Values from experiment

composition, source, Curie temperature [K]
Pd2MnSn (Fm-3m), experimental, 189
"Na(FeSb3)4 (Im-3, roughly, by magnetisation measurements, on a polycrystal)", experimental, 85